Experimental results

composition, source, value [meV/atom]
"Pt (Fm-3m, 1100 K): Enthalpy of mixing per atom of the disordered fcc alloy with 50% of the Pt atoms replaced by Rh, relative to pure Pt and Rh, at 1100 K; negative means mixing gives off heat", measured, -28.4
"Au (Fm-3m, 720 K): Mixing enthalpy of the disordered fcc solid solution of 25 at.% Cu in Au at 720 K, per atom of alloy, relative to pure solid Au and Cu; negative means that mixing is exothermic", measured, -31
"Au (Fm-3m, 720 K): Mixing enthalpy of the concentrated disordered fcc solid solution of 50 at.% Cu in Au at 720 K, per atom of alloy, relative to pure solid Au and Cu; negative means that mixing is exothermic", measured, -53
"Rh (Fm-3m, 1100 K): Enthalpy of mixing of the disordered fcc alloy Rh0.75Pt0.25 (25 at.% Pt in Rh) from pure Rh and Pt at 1100 K, per atom of alloy. Negative means mixing releases heat", measured, -21.3